Ti₃GaO has no band gap: it is a metal. It takes 2.3 eV to lift an electron across the band gap of Nb₂Sn₂O₇.